Some typical values of the bandgap are 0 eV for Hg4K, 2.2 eV for NaK3Sn3Se8, 6.36 eV for KSrCO3F and 2.1 eV for KGaSnS4.